What is the band gap of SrNi2Ge2? It has none, as it is a metal.

For LaNi2P2, the band gap is zero.